Bandgap
- CsSnCl1.5Br1.5: 2.26 eV
- cesium tellurium bromide (Cs2TeBr6): 2.2 eV
- Cs2MgSn3Se8: 1.92 eV
- cesium (Cs): 0 eV
- CsPb2Cl3.57Br1.43: 4.1 eV
- CsCdAuS2: 3.06 eV
- CsBa2SnS4Cl: 2.6 eV
- Cs2NaYI6: 3.65 eV
- CsPbBrCl2: 2.88 eV
- CsSnBr2Cl: 2.1 eV